Yttrium nickel borocarbide is a metallic conductor, and has no band gap. The band gap in Al₅C₃N amounts to around 2.2 eV. What is the band gap of KSrCO₃F? It is approximately 6.36 eV. C₁₄H₈S₂ exhibits a band gap of 3.25 eV.